Table 5. Forbidden gap of some solids
Material	Eg (eV)
ThO2	5.75
Ir3Th7	0
KThCuS3	2.95
B2Ru3Th	0
ThPd2B2C	0
Th3P4	0.43
ThPt2	0
ThSeO	1.65
Ni3Th7	0
Rh3Th7	0